Take the band gap of Bi₆Fe₂Ti₃O₁₈ to be approximately 2.5 eV.

With a band gap of approximately 3.2 eV, Pb₅Ge₃O₁₁ is a wide-gap material.

GaTaO₄ is a wide-gap material. Its band gap is around 4.61 eV.

Another example is CsLa₂Ti₂NbO₁₀, with a band gap of about 3.85 eV.

The band gap in Ti0.9688V0.0312O2 amounts to around 3.22 eV.

How wide is the band gap in NaOsO₃? It's 0.1 eV.